SrSn0.8Al0.2O3
Band gap: 4.0 eV

strontium magnesium molybdenum oxide
Band gap: 2.7 eV